Experimental results

[experimental] CaMg(SiO3)2 (C2/c): longitudinal speed of sound = 8 km/s